Measured properties

## CsVO3 (Pbcm, powder, diffuse reflectance (Kubelka-Munk) absorption onset, 295 K)
Lab-measured results
band gap: 3.1 eV

## CuGa0.25In0.75Se2 (I-42d, film, transmittance and reflectance)
Lab-measured results
band gap: 1.12 eV